Experimental results

## Lu2Si2O7 (C2/m): Electron spin S of trace vanadium in Lu2Si2O7, deduced from EPR: the ion is V3+ (3d2, two unpaired electrons), not the isovalent V4+, and is assigned to the tetrahedral Si site from its hyperfine and zero-field splittings. The vanadium is an uncontrolled impurity of unstated amount
Measured results
value: 1 spin quantum number S